Rb2Au2Cd2S4
Band gap: 2.81 eV

BeAu
Band gap: 0 eV